SrSiN2 possesses a band gap of about 4.2 eV. SrGeO3 (Pm-3m) has a 2.7 eV band gap. With a band gap of about 4.1 eV, Sr3GeOS4 is a wide-gap material. For SrSnP, the band gap is zero. Strontium monoaluminate (SrAl2O4) possesses a band gap of 6.5 eV. Sr3Sc2Cu2Se2O5 is a semiconductor. Its band gap is 2.9 eV.